composition & method & magnetic order \\
\hline
EuNi2P2 (I4/mmm, down to 0.08 K, from the heat capacity) & experiment & none \\
GdBi (Fm-3m, rock salt) & experiment & antiferromagnetic \\
FeMnVGa (Fm-3m, disordered L2_1-type Heusler, Fe/Mn mixed 50:50, 3 K) & experiment & ferromagnetic \\
MnS (P63mc, at low temperature) & experiment & antiferromagnetic \\
BiMn2O5 (Pbam, powder, orthorhombic Pbam) & experiment & antiferromagnetic \\
CoAs3 (Im-3, from its diamagnetism) & experiment & none \\
CsCoO2 (C2/c, with ferromagnetic Co–Co dimers antiparallel to their neighbours, at 2 K, by neutron powder diffraction) & experiment & antiferromagnetic \\
Sc2MnS4 (Fd-3m, helical, k = (0.75, 0.75, 0), at 1.38 K, by neutron diffraction, on a single crystal) & experiment & antiferromagnetic \\